Band gap
- LaPt4Ge12: 0 eV
- GeAs: 0.8 eV
- MnGeN2: 2.5 eV
- Si0.046Ge0.945Sn0.009: 0.7 eV
- Ge10Lu5Rh4: 0 eV
- K2Cu2GeS4: 2.3 eV
- Li2MgGeO4: 5.47 eV
- CuSm3GeS7: 2.29 eV
- Sr2GeSe4: 2.0 eV
- Mn3Ge: 0 eV